The band gap is 3.26 eV for Zn0.95Mg0.05O and 2.12 eV for CsZnLaTe3.